formula, source, unit cell
Sr3Te3O4 (C2/c), measured, 27.00 Å³ per atom
"BiH10C5S2Br2N (P21/c, 100 K)", measured, 13.89 Å³ per atom
"Sb2Se2S (Pnma, powder, 300 K)", measured, "a = 11.69 Å, b = 3.936 Å, c = 11.533 Å"
Sc2O3 (Ia-3), measured, "a = 9.843 Å, 11.92 Å³ per atom"
"KUSi2O7 (P4/mbm, 293 K)", measured, "a = 9.143 Å, c = 8.259 Å, 15.69 Å³ per atom"
"C19H14F6N2 (P-1, 90 K)", measured, 10.38 Å³ per atom
Nd4GeO8 (Pmc21), measured, "a = 7.475 Å, b = 5.727 Å, c = 17.927 Å, 14.76 Å³ per atom"
"La2O2Sb (I4/mmm, powder, anti-ThCr2Si2 type tetragonal)", measured, "a = 4.067 Å, c = 13.705 Å"
YCoC (P42/mmc), measured, "a = 3.65 Å, c = 6.864 Å"
PbO (P4/nmm), measured, "a = 3.972 Å, c = 5.018 Å, 19.79 Å³ per atom"
"CdS2 (Pa-3, powder)", measured, a = 6.303 Å
"SbSeI (Pnma, nanostructure)", measured, b = 4.145 Å
"BaSnF4 (P4/nmm, powder, 298 K)", measured, c = 11.281 Å
Sc11Ir4 (Fm-3m), measured, "a = 13.35 Å, 19.83 Å³ per atom"
"CaCO3 (R-3c, powder, calcite, 300 K)", measured, "a = 4.989 Å, c = 17.044 Å"
Ba3P14 (P21/c), measured, 24.94 Å³ per atom